P2Ru (Pnnm) | measured | unit cell a = 5.117 Å, b = 5.891 Å, c = 2.871 Å, 14.42 Å³ per atom
SbSNF6 (Pbca) | measured | unit cell a = 8.363 Å, b = 10.468 Å, c = 13.999 Å, 17.02 Å³ per atom
H2C3SN (P212121, 293 K) | measured | unit cell a = 5.77 Å, b = 5.923 Å, c = 21.056 Å, 12.85 Å³ per atom
Ca3Ti2O7 (Cmc21, 300 K) | measured | unit cell c = 5.422 Å
WSBr4 (P21/c) | measured | unit cell a = 9.642 Å, b = 6.024 Å, c = 12.776 Å
CoNiSn (P63/mmc) | measured | unit cell c = 5.208 Å
LuSi2 (P6/mmm) | measured | unit cell a = 3.75 Å, c = 4.05 Å, 16.44 Å³ per atom
H2C3I2N2 (P41212, 296 K) | measured | unit cell a = 6.887 Å, c = 28.275 Å, 18.62 Å³ per atom